For CoIn8Y2, the bandgap is zero.

HgIn2Te4 exhibits a bandgap of approximately 0.86 eV.

The bandgap of UAu2In is 0 eV, as it is metallic.

LaRhIn5 is metallic, so its bandgap is 0 eV.

AgIn2 has no bandgap: it is a metal.

The bandgap in Ga0.6In0.4As amounts to 0.9 eV.